Table 8. Band-gap energy of some solids
Material	Eg (eV)
Cs2CdGe3S8	3.38
BaCd2P2	1.46
caesium cadmium bromide (CsCdBr3)	4.1
K2CdSnS4	2.2
CaCd2P2	1.58
Ca2CdP2	1.98